Bandgap
- GaAs0.4P0.6: 2.1 eV
- EuMn2P2: 0.68 eV
- Ca2P2O7: 8.3 eV
- Tl3Bi3(PS4)4: 1.88 eV
- ZnSnP14: 1.6 eV
- Ag6PS5Cl: 2.01 eV